Consider bismuth selenobromide (BiSeBr), which has a band gap of 1.5 eV. Cu2CdGeS3.2Se0.8 has a 1.88 eV band gap.